| Crystal | Band gap (eV) |
|---|---|
| TbMn2O5 | 1.4 |
| Sr2Ti0.6Mn0.4O4 | 1.8 |
| NiO | 3.85 |
| ZnFe4CoO8 | 1.31 |